It takes 1.18 eV to lift an electron across the band gap of FeSi4P4.

NaMnPO4 exhibits a band gap of around 5.18 eV.

As0.72P0.28 is known to have a band gap of 0.17 eV.

How wide is the band gap in GaAs0.6P0.4? It's 1.91 eV.

GaAs0.4P0.6 has a 2.1 eV band gap.

The conduction band of Sn3PO4F3 lies 4.31 eV above its valence band.

What is the band gap of PuP? It has none, as it is a metal.

The band gap of SmFe4P12 is 0 eV, as it is metallic.

FePSe3 is a semiconductor with a band gap of approximately 1.3 eV.

The accepted value for the band gap of LaPO4 is about 8.7 eV.